Bandgap
- CaPt3P: 0 eV
- lanthanum platinum borocarbide (LaPt2B2C): 0 eV
- BaPt2Sb2: 0 eV
- UPt5: 0 eV
- SrPtAs: 0 eV
- Cu3Pt: 0 eV